The bandgap is 2.44 eV for Cs2SnS14, 2.0 eV for Cs2O, 1.78 eV for CsCdInTe3, 2.36 eV for CsPbBr2.7Cl0.3, 2.2 eV for Cs2TeBr6 and 0 eV for Cs2Cr3As3.